| Crystal | $E_g$ (eV) |
|---|---|
| BiCoO₃ | 1.7 |
| B₂O₃ | 9.0 |
| Dy₂O₃ | 5.0 |
| SmInO₃ | 4.12 |